Table 4. Band-gap energy of some solids
Material	$E_g$ (eV)
BaGa2SiS6	3.75
Ba0.42Sr0.58Si2	1.17
NaBa4Ge3S10Cl	3.49
Ba3Y4O9	5.59